The accepted value for the band gap of silver indium oxide is approximately 1.92 eV.

InSb2S4Cl's band gap is about 1.8 eV.

In0.821Ga0.179As's band gap is 0.54 eV.

The band gap of Li2In2GeS6 is approximately 3.45 eV.